Take the band gap of Sn2SbS1.5Se0.5I3 to be around 1.55 eV. For AuSn2, the band gap is zero. Cs2SnAs2Se9 has a band gap of 1.45 eV. K2Sn2S5 is known to have a band gap of around 2.36 eV. Take the band gap of Tl0.8In0.8Sn0.2Se2 to be 1.79 eV. Tin hexaselenohypodiphosphate has a band gap of around 1.73 eV.